{"formula": "Gd2O3 (C2/m): Solubility limit of La2O3 in monoclinic B-type Gd2O3 at 1900 °C (La on Gd sites, as mol% of all sesquioxide), from the La2O3-Gd2O3 phase diagram; the limit rises on cooling, and pure B-Gd2O3 is stable up to 2080 °C", "source": "measured", "value [mol% La2O3]": 20}